With a band gap of 1.99 eV, Li3InP2 is a semiconductor.

InSn has a band gap of 0 eV. It is a metal.